Measured properties

[experimental] SrTiO3 (Pm-3m): Critical Pb fraction xc in Sr1-xPbxTiO3 above which ferroelectric order appears at low temperature, from the fit Tc = 440 K (x - xc)^(1/2) for x up to 0.05: value = 0.002 Pb fraction of Sr sites